With an energy gap of approximately 2.4 eV, CsAgTeS3 is a semiconductor.

AgNbO3 is a semiconductor. Its energy gap is approximately 2.8 eV.

MgAgSb is a narrow-gap material whose energy gap is 0.16 eV.

AgGaGe2Se6 possesses an energy gap of 2.15 eV.